The band gap of BeGeN2 is around 4.9 eV. Lutetium mononitride (LuN)'s band gap is 1.6 eV. Nb4N3 is a metal (E_g = 0 eV). Si4Al2O2N6 is characterized by a band gap of about 6.2 eV. It takes around 3.39 eV to lift an electron across the band gap of Ga0.999Eu0.001N. Li3SrMnN3 is a semiconductor with a band gap of approximately 1.11 eV.